With a band gap of 2.0 eV, LaS₃Y is a semiconductor.

The band gap of Ir₂La is 0 eV, as it is metallic.